Experiments find that FeSi2 (Cmce, Hall, 295 K) has a hole mobility of 50 cm²/(V s). Experiment gives TlBr (Pm-3m, drift, 295 K) a hole mobility of 2 cm²/(V s). Experiment gives InSb (F-43m, 300 K) a hole mobility of 850 cm²/(V s). Experiment gives Mo3Sb7 (Im-3m, polycrystal, 93% dense, 8.5e+21 carriers per cm³, Hall, 295 K) a hole mobility of 4.1 cm²/(V s). Experiments find that CoCu2SnSSe3 (I-42m, 97% dense, 3.5e+19 carriers per cm³, Hall, 298 K) has a hole mobility of 7.3 cm²/(V s). Experiment gives YNiBi (F-43m, polycrystal, 2.6e+19 carriers per cm³, Hall, 300 K) a hole mobility of 254.8 cm²/(V s). Experiments find that FeSe1.6S0.4 (Pnnm, 98.3% dense, 1.9e+19 carriers per cm³, Hall, 300 K) has a hole mobility of 5.97 cm²/(V s). Experiment gives CuGaO2 (R-3m, film, Hall, 295 K) a hole mobility of 0.8 cm²/(V s). Experiments find that Ca(MgBi)2 (P-3m1, polycrystal, 2.4e+18 carriers per cm³, Hall, 295 K) has a hole mobility of 143 cm²/(V s). Experiment gives Yb(MgBi)2 (P-3m1, polycrystal, 7.2e+18 carriers per cm³, Hall, 295 K) a hole mobility of 119 cm²/(V s). Experiment gives Ce(FeP3)4 (Im-3, polycrystal, 99% dense, 1.4e+19 carriers per cm³, Hall, 295 K) a hole mobility of 24.9 cm²/(V s). Experiments find that Ca(MgBi)2 (P-3m1, 2e+19 carriers per cm³, in the basal plane, Hall, 295 K) has a hole mobility of 105 cm²/(V s). Experiments find that WSe2 (P63/mmc, 1e+16 carriers per cm³, Hall, 295 K) has a hole mobility of 80 cm²/(V s). Experiment gives Cs2TeI6 (Fm-3m, 295 K) a hole mobility of 9.4 cm²/(V s). Experiment gives CuI (F-43m, 4.3e+16 carriers per cm³, Hall, 295 K) a hole mobility of 43.9 cm²/(V s). Experiment gives Cr2.04Se3 (R-3, 3e+19 carriers per cm³, Hall, 295 K) a hole mobility of 124 cm²/(V s).